Zn0.05Cd0.95S exhibits a bandgap of 2.48 eV. It takes approximately 2.62 eV to lift an electron across the bandgap of Zn₂In₂S₅. For Zn0.07Ga0.93N0.93O0.07, the bandgap is 2.89 eV. Cu2ZnSn0.5Ge0.5S4 has a 1.94 eV bandgap.